Chromium silicon telluride (CrSiTe3) exhibits a bandgap of about 0.4 eV. $E_g$(europium telluride) = 2.0 eV. Sc6NiTe2 is metallic, so its bandgap is 0 eV. Cerium(III) telluride possesses a bandgap of 1.2 eV.